{"formula": "CuCrP2Se6 (C2/m, powder, 295 K)", "source": "experimental", "unit cell": "a = 6.214 Å, b = 10.761 Å, c = 6.935 Å"}
{"formula": "C5H4N2O (P-1, 293 K)", "source": "experimental", "unit cell": "10.26 Å³ per atom"}
{"formula": "C24H20ClNO2S2 (P-1, 150 K)", "source": "experimental", "unit cell": "a = 9.198 Å, b = 9.549 Å, c = 13.271 Å"}
{"formula": "Lu2NiSn6 (Cmmm)", "source": "experimental", "unit cell": "a = 4.301 Å, b = 22.278 Å, c = 4.366 Å, 23.24 Å³ per atom"}
{"formula": "Fe2.25Mn0.75Sn0.75Sb0.25 (P63/mmc)", "source": "experimental", "unit cell": "a = 5.486 Å, c = 4.372 Å"}
{"formula": "C10H7N2O2 (P-1, 90 K)", "source": "experimental", "unit cell": "10.40 Å³ per atom"}
{"formula": "Fe2B3H7C6O6 (P21/c)", "source": "experimental", "unit cell": "12.56 Å³ per atom"}
{"formula": "TlBr (Fm-3m, film)", "source": "experimental", "unit cell": "a = 6.56 Å"}
{"formula": "SrTiN2 (P4/nmm, powder)", "source": "experimental", "unit cell": "a = 3.882 Å, c = 7.701 Å"}
{"formula": "Zn0.854Mg0.146O (P63mc)", "source": "experimental", "unit cell": "a = 3.254 Å, c = 5.189 Å"}
{"formula": "C23H6F10O2S2 (P-1, 293 K)", "source": "experimental", "unit cell": "a = 8.852 Å, b = 9.699 Å, c = 13.129 Å"}
{"formula": "BaFe2As2 (Fmmm, powder, 1.7 K)", "source": "experimental", "unit cell": "a = 5.616 Å, b = 5.572 Å, c = 12.942 Å"}
{"formula": "Pu2Pt3Si5 (Ibam, orthorhombic U2Co3Si5-type)", "source": "experimental", "unit cell": "a = 9.923 Å, b = 11.444 Å, c = 6.015 Å"}
{"formula": "Cs2AgSbBr6 (Fm-3m, film, 295 K)", "source": "experimental", "unit cell": "a = 11.184 Å"}
{"formula": "U2TeN2 (I4/mmm)", "source": "experimental", "unit cell": "a = 3.963 Å, c = 12.561 Å, 19.73 Å³ per atom"}
{"formula": "Li6Si2O7 (P-421m)", "source": "experimental", "unit cell": "a = 7.715 Å, c = 4.88 Å, 9.68 Å³ per atom"}
{"formula": "BaGdMn2O5 (P4/nmm, powder)", "source": "experimental", "unit cell": "a = 5.581 Å, c = 7.688 Å"}
{"formula": "Sr3Co1.03Ir0.97O6 (R-3c)", "source": "experimental", "unit cell": "a = 9.621 Å, c = 11.154 Å"}
{"formula": "CaAuAs (P63/mmc, powder, hexagonal)", "source": "experimental", "unit cell": "a = 4.378 Å, c = 7.939 Å"}
{"formula": "GdCuIn (P-62m)", "source": "experimental", "unit cell": "a = 7.463 Å, c = 3.996 Å"}
{"formula": "K3GdAs2S8 (C2/c, 200 K)", "source": "experimental", "unit cell": "27.30 Å³ per atom"}
{"formula": "LiPH2O2 (C2/m, 293 K)", "source": "experimental", "unit cell": "12.86 Å³ per atom"}
{"formula": "Bi0.85Sr0.15FeO3 (R3c, nanostructure)", "source": "experimental", "unit cell": "a = 5.575 Å, c = 13.837 Å"}
{"formula": "Sm2O3 (C2/m)", "source": "experimental", "unit cell": "14.97 Å³ per atom"}
{"formula": "SmPt2Cd20 (Fd-3m, cubic CeCr2Al20-type, 300 K)", "source": "experimental", "unit cell": "a = 15.624 Å"}
{"formula": "GdPbAu (F-43m)", "source": "experimental", "unit cell": "a = 6.774 Å"}
{"formula": "LuSbPt (F-43m, powder)", "source": "experimental", "unit cell": "a = 6.468 Å"}
{"formula": "Ba5Ru2ClO9 (Cmc21)", "source": "experimental", "unit cell": "a = 5.932 Å, b = 10.275 Å, c = 18.018 Å, 16.15 Å³ per atom"}
{"formula": "Mo2N (I41/amd, film)", "source": "experimental", "unit cell": "a = 4.182 Å, c = 7.993 Å"}
{"formula": "TbPtIn (P-62m, hexagonal ZrNiAl type (ordered Fe2P), 300 K)", "source": "experimental", "unit cell": "a = 7.55 Å, c = 3.88 Å"}
{"formula": "EuGaSn (P63/mmc)", "source": "experimental", "unit cell": "c = 18.067 Å"}
{"formula": "Hf2Rh (Fd-3m)", "source": "experimental", "unit cell": "a = 12.317 Å"}